| Crystal | Band gap (eV) |
|---|---|
| UPt2 | 0 |
| NdPt3Si | 0 |
| Al2Pt | 0 |
| Ce3Pt3Sb4 | 0.08 |
| PtCo | 0 |
| Pt2SnU2 | 0 |
| CePtSi3 | 0 |
| PtSb | 0 |
| LaPt5 | 0 |
| PtGa2 | 0 |